Laboratory data

- Ti2O3 (R-3c, film): Critical hexagonal c/a ratio above which Ti2O3 turns from a narrow-gap semiconductor into a semimetal when c is elongated along [0001] and a contracts (unstrained bulk: 2.639 at room temperature). From resistive transitions of films deformed by their growth conditions, not by an applied uniaxial stress, with c/a corrected to the transition temperature using the bulk thermal expansion: value (experimental) 2.68 1 (c/a ratio)